Experimental results

| formula | unit cell, measured |
|---|---|
| Cu0.039Sr0.016Bi2.07Se3 (R-3m, doped, tetradymite, hexagonal setting) | a = 4.144 Å, c = 28.673 Å |
| Na3P11 (Pbcn) | a = 9.828 Å, b = 12.466 Å, c = 10.41 Å, 22.77 Å³ per atom |
| YRu2Si2 (I4/mmm, ThCr2Si2-type body-centered tetragonal) | a = 4.158 Å, c = 9.546 Å |
| CoSb2O6 (P42/mnm, powder) | a = 4.649 Å, c = 9.276 Å |
| Dy2S3 (Pnma) | a = 10.609 Å, b = 3.864 Å, c = 10.429 Å, 21.38 Å³ per atom |
| Zr9Ni11 (I4/m) | a = 9.88 Å, c = 6.61 Å |
| C6H12N2O4 (P-1, 120 K) | a = 5.068 Å, b = 5.592 Å, c = 7.247 Å |
| Ba4NaRu3O12 (P63mc) | a = 5.801 Å, c = 19.205 Å, 13.99 Å³ per atom |
| Ti3NiS6 (R-3) | a = 5.88 Å, c = 16.98 Å, 16.95 Å³ per atom |
| BHO2 (Pnma) | a = 9.679 Å, b = 6.244 Å, c = 8.015 Å, 10.09 Å³ per atom |
| Sr3Ru2O7 (I4/mmm) | a = 3.89 Å, c = 20.552 Å, 12.96 Å³ per atom |
| LuFe2Ge2 (I4/mmm, powder, 295 K) | a = 3.925 Å, c = 10.405 Å |